Table 1. Band gap of some solids
Material	E_g (eV)
HfS0.8Se1.2	1.54
HfRh3	0
Hf2Rh	0
Hf3Ge	0
HfSe3	1.02
Ba2Hf0.96Zr1.04S6	1.92
GaHf2	0
NdHfO2N	3.4
HfS1.6Se0.4	1.73
HfGeTe4	0.6